Laboratory data

formula	unit cell (measured)
C15H16Cl2N4OZn (P-1, 293 K)	11.3 Å³ per atom
Ba2TeO (P4/nmm, 200 K)	a = 5.03 Å, c = 9.94 Å, 31.5 Å³ per atom
BN (F-43m, powder, zincblende)	a = 3.62 Å
BH5C5O4 (P21/c, 100 K)	9.9 Å³ per atom
UVO5 (Pbcm)	a = 4.12 Å, b = 12.36 Å, c = 7.21 Å, 13.1 Å³ per atom
SbCl5 (P21/c)	27.3 Å³ per atom
SiO2 (I4/mcm)	a = 13.68 Å, c = 10.49 Å, 20.4 Å³ per atom
AgInSe2 (I-42d, chalcopyrite)	a = 6.1 Å, c = 11.7 Å
ZrI3 (P63/mcm)	a = 7.25 Å, c = 6.64 Å, 37.8 Å³ per atom
Pr3Pd6Sb5 (Pmmn)	c = 9.99 Å
C5H2F (P21/c, 180 K)	11.5 Å³ per atom
CrSBr (Pmmn, powder, orthorhombic FeOCl-type, Pmnm setting, 160 K)	a = 3.51 Å, b = 4.75 Å, c = 7.93 Å
InGeTe3 (R-3, 293 K)	a = 7.09 Å, c = 21.21 Å
SiC (P63mc)	a = 3.08 Å, c = 15.12 Å, 10.4 Å³ per atom
YSe (Fm-3m, powder)	a = 5.7 Å
Li2Cu5Si4O14 (P-1)	10.8 Å³ per atom
LiCu2Si (Fm-3m)	a = 5.78 Å, 12.0 Å³ per atom
C16H24Cl4CuN2 (C2, 293 K)	11.3 Å³ per atom
CdH3NO5 (Pbca)	a = 6.92 Å, b = 13.86 Å, c = 8.71 Å, 10.4 Å³ per atom
MnNiGe (Pnma, powder, 100 K)	a = 6.04 Å, b = 3.72 Å, c = 7.08 Å
CsMo3I7 (P-31c)	a = 10.8 Å, c = 16.26 Å, 37.4 Å³ per atom
CaH2O2 (P-3m1)	a = 3.59 Å, c = 4.91 Å, 11.0 Å³ per atom
RbMnF4 (P21/c, 293 K)	a = 6.05 Å
Cu6H15C6S5N (P-1, 293 K)	12.2 Å³ per atom